Measured properties

compound, source, unit cell
"La0.75Sr0.25CoO3 (R-3c, rhombohedral perovskite, 300 K)", experimental, a = 5.405 Å